{"formula": "NpNi2 (Fd-3m, powder)", "source": "experimental", "unit cell": "a = 7.1 Å"}
{"formula": "Nb3Au (Pm-3n)", "source": "experimental", "unit cell": "a = 5.21 Å, 17.7 Å³ per atom"}
{"formula": "N2H8PO3F (Pna21, 280 K)", "source": "experimental", "unit cell": "a = 7.93 Å, b = 11.34 Å, c = 6.03 Å, 9.0 Å³ per atom"}
{"formula": "Nd3Co11B4 (P6/mmm)", "source": "experimental", "unit cell": "a = 5.13 Å, c = 9.77 Å, 12.4 Å³ per atom"}
{"formula": "Zr4Al3 (P6/mmm)", "source": "experimental", "unit cell": "a = 5.43 Å, c = 5.39 Å"}
{"formula": "ScBO3 (R-3c, powder)", "source": "experimental", "unit cell": "a = 4.75 Å, c = 15.28 Å"}
{"formula": "YEr(FeO3)2 (Pnma, 295 K)", "source": "experimental", "unit cell": "b = 7.61 Å"}
{"formula": "PH11C2N2O4 (P21/c)", "source": "experimental", "unit cell": "8.4 Å³ per atom"}